Another example is VAl(TeO4)2, with a bandgap of 2.9 eV. With a bandgap of 8.7 eV, Mg3Al2Si3O12 is an insulator. What is the bandgap of Zr3Al2? It has none, as it is a metal. What is the bandgap of Al0.66In1.34Se3? It is 2.2 eV.